Gap
- LiGa₂Ir: 0 eV
- IrI₃: 1.49 eV
- Ir: 0 eV
- U₃Ir: 0 eV